Laboratory data

Q: What optical gap has been measured for WS2 (P63/mmc, monolayer, photoluminescence, 295 K)?
A: 2.01 eV.

Task: give the experimental result for LiMgP0.83V0.17O4 (Pnma, UV-Vis diffuse reflectance).
Answer: optical gap 3.9 eV

Q: What optical gap has been measured for Mo0.33W0.67S2 (P-6m2, 1 layer, photoluminescence)?
A: 1.93 eV.

Task: give the experimental result for NH4Be2BO3F2 (R32, UV absorption edge).
Answer: optical gap 8.12 eV

Q: What optical gap has been measured for Al0.64In0.13Ga0.23N (P63mc, spectroscopic ellipsometry, in the basal plane, 295 K)?
A: 4.27 eV.

Q: What optical gap has been measured for Cd0.59Zn0.41O (Fm-3m, film, square plot of absorption coefficient)?
A: 3.08 eV.

Task: give the experimental result for MoSe2 (P63/mmc, nanostructure, 1 layer, photoluminescence).
Answer: optical gap 1.52 eV

Q: What optical gap has been measured for W0.997Nb0.003S2 (P63/mmc, doped, 1 layer, monolayer 1H, photoluminescence)?
A: 1.94 eV.

Q: What optical gap has been measured for PrScO3 (Pnma, extrapolated as a direct edge, at an unstated temperature, by spectroscopic ellipsometry, on a film)?
A: 5.76 eV.

Q: What optical gap has been measured for Cd0.92Ga0.08O (Fm-3m, film, optical absorption)?
A: 2.6 eV.

Task: give the experimental result for Ag5P(S2Cl)2 (Amm2, at room temperature, by diffuse reflectance).
Answer: optical gap 2.71 eV

Q: What optical gap has been measured for Se (P21/c, optical transmission, 300 K)?
A: 2.2 eV.

Task: give the experimental result for C40H24S2 (P-1, film, UV-vis absorption onset).
Answer: optical gap 1.81 eV

Q: What optical gap has been measured for Pr2O3 (P-3m1, at an unstated temperature, on a single crystal)?
A: 3.9 eV.

Task: give the experimental result for Y2O3 (Ia-3, film, cubic (bixbyite), UV/Vis spectroscopy).
Answer: optical gap 5.56 eV

Task: give the experimental result for NaYbSe2 (R-3m, roughly, at an unstated temperature, by optical absorption).
Answer: optical gap 1.9 eV